LaS0.108Se0.892F is a semiconductor with a band gap of around 2.23 eV. Na3Sn2ClF6 has a wider band gap (3.88 eV) than TiOF2 (2.97 eV). CsF is an insulator. Its band gap is 9.9 eV. Consider CeSF, which has a band gap of approximately 2.08 eV. Eg(LiF) = 13.7 eV.